Another example is KBe2BO3F2, with a gap of 8.43 eV.

Another example is ZrTiO4, with a gap of 3.65 eV.

Another example is (Al0.17Ga0.83)2O3, with a gap of 4.98 eV.

BiOBr is known to have a gap of approximately 2.75 eV.

It takes 1.77 eV to lift an electron across the gap of Ba3In2Cu2S2O5.

E_g(NbO2F) = 3.2 eV.